Consider Na0.35K0.65AsSe2, which has a band gap of around 2.01 eV.

Ba2BiInSe5 has a 1.4 eV band gap.

PbTe0.65Se0.35 is a narrow-gap material. Its band gap is approximately 0.3 eV.

The conduction band of Ba3Ta2Se9 lies around 1.6 eV above its valence band.

Tl2Mo6Se6 is a metallic conductor, and has no band gap.

Tl2Sn(AsSe3)2 exhibits a band gap of about 1.08 eV.